Laboratory data

[measured] Rb2SnBr6 (Fm-3m): unit cell = a = 10.64 Å